- BaV2(NiO4)2 (R-3, powder, for Ni, 8 K): ordered moment (measured) 1.55 μB
- O6RhSr4 (R-3c, at 3 K, by neutron diffraction, on a polycrystal, for Rh): ordered moment (measured) 0.66 μB
- Er2Si2O7 (C2/m, at 0.32 K, by neutron diffraction, on a powder, for Er): ordered moment (measured) 6.61 μB
- NdFeO3 (Pnma, for Nd, 1 K): ordered moment (measured) 0.9 μB
- Nd2ZnIrO6 (P21/c, powder, monoclinic double perovskite, for Nd, 4 K): ordered moment (measured) 2.4 μB
- ZrMn6Sn5.2In0.8 (P6/mmm, for Mn, 2 K): ordered moment (measured) 2.32 μB
- Zn0.06Cu1.94V2O7 (C2/c, for Cu, 2.5 K): ordered moment (measured) 0.72 μB
- Li2.72Fe0.28N (P6/mmm, doped, alpha, hexagonal, for Fe): ordered moment (measured) 4.3 μB
- BaFe2O4 (Cmc21, powder, gamma, stuffed tridymite, orthorhombic Cmc2_1, for Fe, 300 K): ordered moment (measured) 3.74 μB
- MnBi (P63/mmc, for Mn, 5 K): ordered moment (measured) 3.9 μB
- PrCo2P2 (I4/mmm, powder, for Pr, 1.5 K): ordered moment (measured) 2.75 μB
- BaFe12O19 (P63/mmc, for Fe, 4 K): ordered moment (measured) 4.27 μB
- ErSb (Fm-3m, at a low temperature, by neutron diffraction, for Er): ordered moment (measured) 7 μB
- Sr2YbRuO6 (P21/c, powder, monoclinic ordered double perovskite, for Ru, 2 K): ordered moment (measured) 2.1 μB
- Mn3ZnC (Pm-3m, powder, for Mn, 295 K): ordered moment (measured) 1.3 μB
- Al3Np (Pm-3m, roughly, at a low temperature, by neutron diffraction and Mössbauer spectroscopy, on a polycrystal, for Np): ordered moment (measured) 1.3 μB